Measured properties

When MoN (P63mc, powder, hexagonal delta) is measured, the unit cell is a = 5.74 Å, c = 5.62 Å.